For YPd₂Si₂, the band gap is zero.

Te₂Pd is metallic, so its band gap is 0 eV.